With an energy gap of 4.6 eV, strontium pyrotantalate (Sr2Ta2O7) is a wide-gap material. The valence and conduction bands of TaIrGe are separated by 1.64 eV. The valence and conduction bands of strontium yttrium tantalate (Sr2YTaO6) are separated by about 4.7 eV. For Ta2Re3, the energy gap is zero. It takes about 0.14 eV to lift an electron across the energy gap of tantalum trisulfide. K4Ce2Ta10O30 has a 2.3 eV energy gap. It takes around 2.35 eV to lift an electron across the energy gap of Rb6Ta4S25. Tantalum trialuminide (TaAl3) has an energy gap of 0 eV. It is a metal. Chromium(III) tantalate (CrTaO4) is a semiconductor with an energy gap of 2.82 eV. The energy gap of Ta2AlC is 0 eV, as it is metallic.